Table 4. Energy gap of some solids
Material	E_g (eV)
Cu2WO4	1.97
CuBi(WO4)2	1.8
pentatungsten trisilicide	0
magnesium tungstate (MgWO4)	4.06